Measured properties

## MnGa4 (Im-3m): Approximate drop in molar magnetic susceptibility when all the Mn in MnGa4 is replaced by Cr (MnGa4 minus isostructural CrGa4, both reported as temperature independent); positive means CrGa4 is lower. It is a susceptibility, not an ordered moment
Measured results
value: 5 1e-9 m3/mol